Values from experiment

Experiments find that EuAg2 (Imma) has a unit cell of a = 4.785 Å, b = 7.534 Å, c = 8.215 Å, 24.68 Å³ per atom.
Experiments find that H8NF5 (I41/a) has a unit cell of a = 6.493 Å, c = 13.22 Å, 9.95 Å³ per atom.
Experiment gives NbAs2 (C2/m, powder) a unit cell of a = 9.356 Å, b = 3.382 Å, c = 7.797 Å.
Experiments find that Ag2PSe3 (P212121) has a unit cell of a = 6.585 Å, b = 11.598 Å, c = 14.169 Å, 22.54 Å³ per atom.
Experiment gives Ca2Al4Si4H10O21 (C2/c) a unit cell of 10.70 Å³ per atom.
Experiments find that C3H6As4O3 (P212121, 150 K) has a unit cell of a = 6.859 Å, b = 9.804 Å, c = 12.32 Å, 12.95 Å³ per atom.
Experiments find that CaMnBi2 (P4/nmm) has a unit cell of a = 4.5 Å, c = 11.08 Å.
Experiments find that PH12C6SN3 (R3m) has a unit cell of a = 9.327 Å, c = 8.261 Å, 9.02 Å³ per atom.
Experiments find that Sm4Ga16Co3 (P4/mmm, 293 K) has a unit cell of a = 6.062 Å, c = 11.149 Å, 17.81 Å³ per atom.
Experiments find that Ba4Nd4Zn3PtO15 (P63mc) has a unit cell of a = 11.719 Å, c = 6.847 Å, 15.08 Å³ per atom.
Experiment gives CuV2S4 (Fd-3m, powder, 295 K) a unit cell of a = 9.808 Å.
Experiments find that Sr3P4O13 (P-1) has a unit cell of 13.49 Å³ per atom.
Experiments find that Na2CrNiF7 (Imma) has a unit cell of a = 7.183 Å, b = 10.224 Å, c = 7.414 Å, 12.37 Å³ per atom.
Experiment gives NdMg2 (Fd-3m) a unit cell of a = 8.671 Å, 27.16 Å³ per atom.
Experiment gives NbTe2 (C2/m, powder) a unit cell of a = 19.39 Å, b = 3.64 Å, c = 9.38 Å.
Experiment gives BaPt2As2 (P4/nmm) a unit cell of a = 4.564 Å, c = 10.021 Å.
Experiment gives La3Al (P63/mmc, polycrystal) a unit cell of a = 7.25 Å.
Experiments find that Ce2O3 (P-3m1, powder, hexagonal A-type) has a unit cell of a = 3.891 Å, c = 6.062 Å.
Experiments find that BaH2O2 (P21/c, 10 K) has a unit cell of 12.35 Å³ per atom.
Experiment gives Cu0.515Ag0.496In1.023Te1.966 (I-42d) a unit cell of a = 6.307 Å, c = 12.566 Å.
Experiments find that CaAl2Si2H4O10 (Cmcm, 295 K) has a unit cell of a = 5.847 Å, b = 8.79 Å, c = 13.128 Å, 8.88 Å³ per atom.
Experiment gives Pr2Co7B3 (P6/mmm) a unit cell of a = 5.148 Å, c = 12.71 Å, 12.15 Å³ per atom.
Experiment gives SrCo1.974Ni0.026As2 (I4/mmm) a unit cell of a = 3.96 Å, c = 11.653 Å.
Experiments find that CeCuSi (P63/mmc) has a unit cell of a = 4.219 Å, c = 7.955 Å, 20.44 Å³ per atom.
Experiments find that KNaSO4 (P3m1) has a unit cell of a = 5.607 Å, c = 7.177 Å, 13.96 Å³ per atom.
Experiments find that H8WC3N2Cl4O2 (P21/c, 100 K) has a unit cell of 13.45 Å³ per atom.
Experiment gives La2Rh3Ga (R-3m, polycrystal) a unit cell of a = 5.694 Å.
Experiment gives AsSe (P21/c) a unit cell of 26.65 Å³ per atom.
Experiments find that Bi0.9Sr0.1FeO3 (R3c, nanostructure) has a unit cell of a = 5.576 Å, c = 13.846 Å.
Experiments find that Ba2CoWO6 (Fm-3m, cubic double perovskite, rock-salt ordered, 300 K) has a unit cell of a = 8.106 Å.
Experiments find that LuAlO3 (Pnma) has a unit cell of a = 5.332 Å.
Experiments find that CaGa2S4 (P21/c, 270 K) has a unit cell of 22.55 Å³ per atom.